Table 3. Band gap of some solids
Material	Eg (eV)
Sr(RuO3)2	0.4
URu2Si2	0